Mg3Sb1.4Bi0.6 is a narrow-gap material. Its bandgap is approximately 0.27 eV.

InSb2S4Cl is a semiconductor with a bandgap of around 1.8 eV.

The conduction band of Ga0.878In0.122As0.113Sb0.887 lies 0.58 eV above its valence band.

The bandgap of YbOs4Sb12 is 0 eV, as it is metallic.

The accepted value for the bandgap of Cs2Sb2Sn3S10 is around 2.34 eV.

What is the bandgap of Gd4Sb3? It has none, as it is a metal.